| Compound | Band gap (eV) |
|---|---|
| CuTaN2 | 1.5 |
| CuTaO3 | 2.23 |
| CuNbN2 | 1.3 |
| Cu2NiSnSe4 | 1.1 |
| CsCuTeS3 | 2.15 |
| Sr0.95Ti0.995Cu0.005O3 | 3.3 |